Y4O4Se2.83
Energy gap: 1.28 eV

NdGaO3
Energy gap: 3.8 eV

Be0.6Zn0.4O
Energy gap: 5.01 eV

Gd3Ga3Al2O12
Energy gap: 5.96 eV

BeAl2O4
Energy gap: 9.0 eV

V2O5
Energy gap: 2.24 eV

K2Ti4O9
Energy gap: 3.54 eV

Sr2CaWO6
Energy gap: 3.6 eV

CuAl0.5Ga0.5O2
Energy gap: 2.84 eV

CoCr2O4
Energy gap: 2.5 eV